Cu2PbO2 has a 1.7 eV band gap.

The band gap in V5O9 amounts to 0.2 eV.